Laboratory data

formula, source, unit cell
"Bi5BrO7 (Cmce, 293 K)", lab-measured, "a = 16.087 Å, b = 5.296 Å, c = 23.022 Å, 18.86 Å³ per atom"
FeSbRh2 (I4/mmm), lab-measured, "a = 4.07 Å, c = 6.96 Å"
TeF4 (P212121), lab-measured, "a = 5.36 Å, b = 6.22 Å, c = 9.64 Å, 16.07 Å³ per atom"
NbO2F (Pm-3m), lab-measured, a = 3.905 Å
BeH8N2F4 (Pnma), lab-measured, "a = 7.646 Å, b = 5.918 Å, c = 10.43 Å, 7.87 Å³ per atom"
"Y2Ir2O7 (Fd-3m, polycrystal, 295 K)", lab-measured, a = 10.176 Å
"Mn0.6Co2.4O4 (Fd-3m, cubic spinel)", lab-measured, a = 8.118 Å
"PdRhO2 (R-3m, 295 K)", lab-measured, a = 3.025 Å
"C16H12O2S9 (P-1, 150 K)", lab-measured, 12.78 Å³ per atom
Re0.15Rh0.85 (Fm-3m), lab-measured, a = 3.816 Å
"Ba3GaSe4Cl (Pnma, 153 K)", lab-measured, "a = 12.691 Å, b = 9.87 Å, c = 8.716 Å, 30.33 Å³ per atom"
CaH12Br2O6 (P321), lab-measured, "a = 8.164 Å, c = 4.016 Å, 11.04 Å³ per atom"
Mn2Sn (P63/mmc), lab-measured, "a = 4.38 Å, c = 5.5 Å, 15.23 Å³ per atom"
ErSi (Cmcm), lab-measured, "a = 4.19 Å, b = 10.35 Å, c = 3.78 Å, 20.49 Å³ per atom"
"CoSb3 (Im-3, powder, skutterudite, 300 K)", lab-measured, a = 9.035 Å
LaPt4Ge12 (Im-3), lab-measured, a = 8.623 Å
"Bi5NO10 (P21/c, 210 K)", lab-measured, 16.52 Å³ per atom
"C28H10F8S4 (P21/c, 153 K)", lab-measured, b = 5.043 Å
"V0.6Cr1.4S3 (R-3, 295 K)", lab-measured, "a = 5.915 Å, c = 16.784 Å"
"C13H14N2O6 (P1, 295 K)", lab-measured, 9.85 Å³ per atom
Y1.9Zn0.1Ru2O7 (Fd-3m), lab-measured, a = 10.13 Å
Li2O (Fm-3m), lab-measured, a = 4.606 Å
KSnAs (P63mc), lab-measured, "a = 4.103 Å, c = 12.845 Å"
"H6CNClO (Pbcm, 100 K)", lab-measured, "a = 7.808 Å, b = 8.711 Å, c = 6.023 Å, 10.24 Å³ per atom"